Ca₃Pd₄Bi₈ is a metal, with no energy gap. PdSSe is known to have an energy gap of about 0.65 eV. TaPdTe₅ is a metal, with no energy gap. For Pd₅B₂, the energy gap is zero. PdSc is a metal, with no energy gap. What is the energy gap of BiPd? It has none, as it is a metal. Te₂Pd is a metal, with no energy gap. CeAlPd has no energy gap: it is a metal. Zr₄Pd₂O is a metallic conductor, and has no energy gap. CaPd₂Bi₂ has no energy gap: it is a metal.